With a band gap of about 2.9 eV, Cs2HgSe2 is a semiconductor.

What is the band gap of Cs5P5Se12? It is approximately 2.17 eV.

It takes 1.7 eV to lift an electron across the band gap of Ga2.25As0.75Se2.25.

The conduction band of Ba2As1.25Bi0.75Se5 lies 1.37 eV above its valence band.

Zn0.33Cd0.67Se is known to have a band gap of approximately 1.99 eV.

Consider HfS0.4Se1.6, which has a band gap of 1.35 eV.

How wide is the band gap in HfS1.36Se0.64? It's 1.66 eV.

Take the band gap of Hg0.85Mn0.15Se to be about 0.41 eV.

LaS1.86Se0.14 is a semiconductor. Its band gap is 2.5 eV.

The band gap of BiPdSe is 0 eV, as it is metallic.